Table 2. Band-gap energy of some solids
Material	Eg (eV)
Na2ZnGe2S6	3.25
Bi4Ge3O12	4.1
Ge2Zr	0
Cu0.645Ga0.615Ge0.38S2	2.28
Ag2GeS3	1.98
YCr6Ge6	0
K2Hg3Ge2S8	2.7
Eu3Ag2Ge2Se8	2.0
KEuGeS4	1.71
CeFe2Ge2	0